Ru2Sc has no band gap: it is a metal. YB2Ru3 is a metallic conductor, and has no band gap. Nb2Ru3 has a band gap of 0 eV. It is a metal. CeRuSi has a band gap of 0 eV. It is a metal.